Values from experiment

formula & method & value [at.% Ga] \\
\hline
SnPd3 (Pm-3m, polycrystal): Largest Ga content found in the SnPd3 solid solution (Ga in place of Sn, GaxSn1-xPd3), in at.% of all atoms, in alloys annealed at 500 °C; the author calls these Pd-rich alloys very stable but not fully equilibrated & experiment & 15 \\